The gap in AgCdAsS3 amounts to 2.2 eV.

The gap of sodium metathioantimonite (NaSbS2) (1.73 eV) is narrower than that of Na2BaSnS4 (3.27 eV).

SnIn4S8 has a 2.0 eV gap.

CuPb13Sb7S24 has a 1.44 eV gap.

For Cu2MgSn3S8, the gap is 1.65 eV.